Another example is Rb2Au2I6, with a bandgap of about 1.11 eV.

KIO3 has a 4.02 eV bandgap.

Cs2TeBr4I2's bandgap is 1.73 eV.

What is the bandgap of Cs2TiBr2I4? It is 1.04 eV.

LaOI is a wide-gap material with a bandgap of around 4.82 eV.

Te2I has a 0.69 eV bandgap.

Another example is (NH4)2PtI6, with a bandgap of around 1.36 eV.

NbI5 is a semiconductor. Its bandgap is around 1.0 eV.

Ag0.65Bi0.45I2 and Cs3Bi2I6Br3 have bandgaps of 1.5 and 2.05 eV, respectively.